Uranium diantimonide (USb₂) is metallic, so its band gap is 0 eV. FeGa₅U is a metal, with no band gap. ZnTm₂S₄ is a wide-gap material. Its band gap is 3.6 eV. Thulium sesquisulfide is a semiconductor whose band gap is about 2.43 eV. For thulium monotelluride (TmTe), the band gap is about 0.3 eV. The accepted value for the band gap of Tm(IO₃)₃ is approximately 4.1 eV.